Some typical values of the bandgap are 1.2 eV for CuBi(PSe₃)₂ and 0 eV for CuSe₂.